Laboratory data

Q: What bulk modulus has been measured for LiAl(SiO3)2 (C2/c)?
A: 145 GPa.